formula & method & value [% of bulk (110) layer spacing] \\
\hline
AlNi (Pm-3m, (110) face): Relaxation of the top-layer Ni rows at the clean (110) surface of a thick NiAl crystal, along the surface normal, relative to the bulk-terminated position; negative is inward, so Ni moves toward the bulk by 4.0% of the bulk layer spacing & experiment & -4 \\